composition, source, elastic constant C55 [GPa]
Mg2SiO4 (Imma), measured, 118
In4Se3 (Pnnm), measured, 16.6
"SrSO4 (Pnma, 100 K)", measured, 35